| Crystal | $E_g$ (eV) |
|---|---|
| CaFeOS | 1.43 |
| Te2P2O9 | 4.3 |